Band gap
- Sr2Co(BO3)2: 3.5 eV
- Sr3Ir4Sn13: 0 eV